KPb2Br5 is known to have a band gap of 4.12 eV. K2Ti4O9 exhibits a band gap of 3.54 eV. The band gap of K2TeI6 is 1.38 eV. K2Sn2S5 is a semiconductor with a band gap of 2.36 eV. KNb3O8 is a wide-gap material. Its band gap is about 3.7 eV. The valence and conduction bands of KAgCdS2 are separated by approximately 1.92 eV. K2Zn3S4 has a 3.7 eV band gap. K2ZnTe2 is a semiconductor whose band gap is around 3.0 eV. The accepted value for the band gap of K2SbF2Cl3 is 4.01 eV. Eg(K0.8Fe1.6Se2) = 0.5 eV.